Energy gap
- Sr₂ZnMoO₆: 2.7 eV
- Mo0.8Rh0.2: 0 eV
- Bi₄MoWO₁₂: 2.59 eV
- MoO₃: 3.0 eV
- Mo₂Re: 0 eV
- HfMo₂: 0 eV